The conduction band of BaCuSF lies approximately 3.2 eV above its valence band.

LaFS0.11Se0.89 is a semiconductor. Its band gap is around 2.23 eV.

For CF0.5, the band gap is approximately 2.2 eV.

LaSeF (P4/nmm) has a 2.2 eV band gap.